The conduction band of Ti0.9688V0.0312O2 lies 3.22 eV above its valence band. Ti2In5 is metallic, so its energy gap is 0 eV.